What is the band gap of CaPtAs? It has none, as it is a metal.

YPtIn is a metal (Eg = 0 eV).

The conduction band of BaPrCuS3 lies around 2.1 eV above its valence band.

PrRh2Si2 is metallic, so its band gap is 0 eV.

PrRu4As12 is a metal, with no band gap.

CsZnPrTe3 has a 2.12 eV band gap.